| composition | unit cell, lab-measured |
|---|---|
| LaBS3 (Pna21, 300 K) | a = 7.68 Å, b = 6.04 Å, c = 8.99 Å |